EuErCuS₃ (Eg = 1.93 eV) is a semiconductor. For EuErCuSe₃, Eg = 1.79 eV. Li₂CuMo₂O₈ (Eg = 1.54 eV) is a semiconductor. CsCe₂CuSe₄ possesses a band gap of 1.55 eV.